$E_g$(Cs2SnI3.18Br2.82) = 1.52 eV. Gadolinium stannate (Gd₂Sn₂O₇) has a wider forbidden gap (4.9 eV) than Cs2SnBr4.25Cl1.75 (3.33 eV). Ni₃Sn₄ has a forbidden gap of 0 eV. It is a metal.